PrMo₆S₈ is a metal (E_g = 0 eV). SnIn₄S₈ is characterized by a band gap of 2.0 eV. The conduction band of AgSb0.3Bi2.7S5 lies 0.6 eV above its valence band. PtS is a semiconductor with a band gap of about 0.64 eV. Er₂S₃ is a semiconductor whose band gap is approximately 2.58 eV. For K₂Ag₂Sn₂S₆, the band gap is 2.43 eV. SnS1.25Se0.75 has a 1.71 eV band gap. Bi1.1Sb0.9Te2S has a 0.36 eV band gap. Another example is PbGa₂GeS₆, with a band gap of about 2.37 eV. ZnYb₂S₄ (E_g = 2.5 eV) is a semiconductor.